Some typical values of the band gap are 2.08 eV for AgAsS₂, 2.6 eV for CdLa₂S₄, 1.5 eV for CuSbS₂ and 1.92 eV for SnS1.74Se0.26.